Reported measurements

formula, source, value [cm-1/GPa]
"CdAl2S4 (I-4): Linear pressure coefficient dω/dP at zero pressure (quadratic fit) of the highest transverse optical mode, B(TO) at 449 cm-1; positive means it stiffens under hydrostatic compression", measured, 9.31
"ZnFe2O4 (Fd-3m, spinel, 300 K): A1g, 647 cm-1 (table value; text prints 2.67)", measured, 2.76
"AlN (P63mc, film): Change in the A1(LO) Raman frequency of AlN per GPa of biaxial stress in the (0001) plane, tensile stress positive; a negative value means that tension softens the mode", measured, -2.68
"P (Cmce, few layer, 2 layers, black phosphorus structure, bilayer, 300 K): A2g (in-plane, armchair), initial linear slope up to 5 GPa", measured, 0.22
"Sb2Te3 (R-3m, powder, rhombohedral (phase I)): Eg(2), linear coefficient at P=0", measured, 2.86
CdAl2S4 (I-4): Linear pressure coefficient dω/dP at zero pressure (quadratic fit) of the E(TO) Raman mode at 260 cm-1; positive means it stiffens under hydrostatic compression, measured, 5.86
"AlN (P63mc, wurtzite, 300 K): E1(LO), uniaxial compression along c (-b~)", measured, 1.78
"Zn0.84Fe0.16Se (F-43m, zinc-blende (B3), 298 K): TO, linear coefficient at zero pressure", measured, 5.6
"InN (P63mc, film, 295 K): Slope of the mixed A1/E1 longitudinal optical Raman band (595 cm-1 at zero pressure) with hydrostatic pressure (positive: stiffens on compression)", measured, 4.8
"CaZnF4 (I41/a, scheelite): Bg 82 cm-1, slope over 0-1.5 GPa", measured, 1.33
"BN (P63/mmc, hexagonal (hBN)): high-frequency E2g Raman mode", measured, 4
"HfS2 (P-3m1, 295 K): Linear pressure coefficient of the Eg Raman mode (266.1 cm-1 at zero pressure) of bulk 1T-HfS2 on compression of the low-pressure phase at room temperature (positive = stiffens)", measured, 2.14
"Cs3Sb2Br9 (P-3m1, powder): Slope of the lowest Raman mode (Eg, 30.2 cm-1 at ambient pressure) with hydrostatic pressure, not uniaxial stress, from 3 to about 7 GPa, still in the trigonal phase; positive means the frequency rises on compression", measured, 0.4
Cd(GaS2)2 (I-4): Zero-pressure slope dω/dP of the E(TO) Raman mode at 322 cm-1 under hydrostatic pressure (positive: frequency rises on compression), measured, 4.9
"BaMoO4 (I41/a, powder): Pressure slope dω/dP of the Eg (ν3) MoO4 stretching Raman mode at 792 cm-1 in scheelite BaMoO4, under hydrostatic pressure up to about 5.8 GPa (positive: stiffens on compression)", measured, 4.25
"Cr2CdSe4 (Fd-3m, 300 K): Slope of the middle F2g Raman mode's frequency (166 cm-1 at 1 bar) with hydrostatic pressure up to 10 GPa at room temperature; positive means that compression stiffens it", measured, 2.3
"CuBiSeO (P4/nmm, powder): Pressure coefficient of the frequency of the lowest Eg Raman mode of BiCuSeO (M1, 59.7 cm-1 at ambient pressure); positive means the mode stiffens under compression", measured, 0.56
"HfSiO4 (I41/amd, powder): Pressure slope dν/dP of the 450.3 cm-1 A1g Raman mode (SiO4 bend) of hafnon at room temperature; linear fit below 20.6 GPa for powder compressed in a diamond-anvil cell without a pressure medium, not uniaxial stress along [100]; positive means the mode stiffens under compression", measured, 1.1
"CdAl2S4 (I-4, 295 K): Linear pressure coefficient dω/dP at zero pressure (quadratic fit) of the highest E(TO) Raman mode, at 432.7 cm-1; positive means it stiffens under hydrostatic compression", measured, 6.48
"SiC (F-43m, 3-layer polytype): Rise of the zone-centre LO phonon frequency of bulk 3C-SiC per GPa of hydrostatic pressure, evaluated at zero pressure (positive = stiffens on compression; 973.6 cm-1 at ambient pressure)", measured, 4.59
"Ga2S3 (Cc, powder): Zero-pressure slope with hydrostatic pressure of the A'(4) Raman mode at 143 cm-1 (linear term of a quadratic fit; positive means it stiffens on compression)", measured, 0.7
"AlN (P63mc, wurtzite, 300 K): A1(LO), uniaxial compression along c (-b~)", measured, 2.37
"Bi2Se3 (C2/m): Pressure coefficient of the highest Raman mode, Ag(10) (198 cm-1 at 9.8 GPa), of monoclinic C2/m beta-Bi2Se3 between about 10 and 19 GPa at room temperature; positive means the frequency rises with pressure", measured, 2.11
"CaTiO3 (Pnma, orthorhombic perovskite, 300 K): Ag mode at 328 cm-1, linear fit 0-25 GPa", measured, 3.11